ZnIn2Se4
Gap: 1.82 eV

ZnSb
Gap: 0.56 eV

Cu2ZnSn0.5Ge0.5S4
Gap: 1.94 eV

CsZnAgS2
Gap: 2.12 eV